Values from experiment

Task: give the experimental result for Mn (I-43m, 298.15 K).
Answer: heat capacity 26.3 J/(mol K)